| Compound | Gap (eV) |
|---|---|
| CaPd₂Ge₂ | 0 |
| CaI₂ | 6.0 |